The gap is 0.33 eV for Te, 0.76 eV for SnSe0.9Te0.1, 4.96 eV for Mg3Pb3TeP2O14 and 0.88 eV for Tl2InGaTe4.